The gap is 0 eV for Ti₂AlC, 6.36 eV for KSrCO₃F, 3.2 eV for FeC₂(SN)₂ and 0 eV for W₂C.